Band-gap energy
- Nb3Pb: 0 eV
- SnTe(PbSe)4: 0.14 eV